formula	unit cell (lab-measured)
FeS (F-43m)	a = 5.423 Å
La3Cr2N6 (I4/mmm)	a = 3.853 Å, c = 20.508 Å
EuEr2O4 (Pnma, powder)	a = 10.026 Å
CeO2 (Fm-3m, fluorite, 0 K)	a = 5.395 Å
BaSn2S5 (Pccn, 293 K)	a = 6.674 Å, b = 10.607 Å, c = 11.394 Å, 25.21 Å³ per atom
Ca2CO3F2 (Pbcn)	a = 7.65 Å, b = 7.55 Å, c = 6.548 Å, 11.82 Å³ per atom
RbCoCl3 (P63/mmc, powder, 1.5 K)	a = 6.93 Å, c = 5.951 Å
KPAuSe3 (C2/m, 298 K)	a = 12.289 Å, b = 7.21 Å, c = 8.107 Å
CoPtF6 (R-3)	a = 5 Å, c = 13.81 Å, 12.46 Å³ per atom
K2MgH8S2O12 (P21/c, 100 K)	10.94 Å³ per atom
CuC6O2N6H4 (P21/m, 120 K)	11.82 Å³ per atom
MgSi7Ir3 (R-3c, 294 K)	a = 7.523 Å, c = 19.959 Å, 14.82 Å³ per atom
Pu5Rh3 (P4/ncc)	a = 10.941 Å, c = 6.02 Å, 22.52 Å³ per atom
EuTiTaO6 (Pnma)	a = 10.969 Å, b = 7.42 Å, c = 5.291 Å
SrMoO4 (I41/a, powder)	a = 5.383 Å
DyMn6Ge6 (P6/mmm)	a = 5.228 Å, c = 8.163 Å
Ni2P (P-62m, nanostructure)	a = 5.86 Å, c = 3.38 Å
Au0.35Pd0.65Te2 (P-3m1)	a = 4.087 Å, c = 5.123 Å
La7Ni16 (I-42m)	a = 7.355 Å, c = 14.51 Å, 17.06 Å³ per atom
Sr3Al2Si2 (Immm)	a = 4.07 Å, b = 4.825 Å, c = 18.991 Å, 26.64 Å³ per atom
H0.05CdP2 (I4122)	a = 7.683 Å, c = 4.46 Å
CeInAg2 (Fm-3m)	a = 7.108 Å, 22.45 Å³ per atom
Na2ZrF6 (P21/c)	13.34 Å³ per atom
ErZrSb (I4/mmm, powder)	c = 16.159 Å
Sr2RuO4 (I4/mmm, powder, body-centred tetragonal K2NiF4 type, 300 K)	a = 3.87 Å, c = 12.743 Å
KZnBP2O8 (C2/c)	13.04 Å³ per atom
CoCr0.8Fe1.2O4 (Fd-3m)	a = 8.365 Å
AsSe (P21/c)	b = 13.8 Å
AlFe2B2 (Cmmm, powder)	a = 2.926 Å, b = 11.028 Å, c = 2.866 Å
YPt2 (Fd-3m)	a = 7.607 Å, 18.34 Å³ per atom
DyInAg2 (Fm-3m)	a = 6.91 Å, 20.62 Å³ per atom
C10H7F2INO2 (P-1, 173 K)	12.37 Å³ per atom